VRu is a metallic conductor, and has no band gap.

YB2Ru3 has a band gap of 0 eV. It is a metal.

What is the band gap of HfRuP? It has none, as it is a metal.

What is the band gap of RuS1.92? It is around 1.29 eV.

Consider YRuO3, which has a band gap of 0.07 eV.

RuS1.95 possesses a band gap of 1.36 eV.